| Material | $E_g$ (eV) |
|---|---|
| Cs2SnCl4.25Br1.75 | 3.77 |
| CsPb2Cl3.57Br1.43 | 4.1 |